BaPt₂Sb₂
Band-gap energy: 0 eV

TmNiSb
Band-gap energy: 0.26 eV

SbNbO₄
Band-gap energy: 3.1 eV

BaMn₂Sb₂
Band-gap energy: 0.41 eV

Pb₅Sb₈S₁₇
Band-gap energy: 1.5 eV

DyNiSb
Band-gap energy: 0.13 eV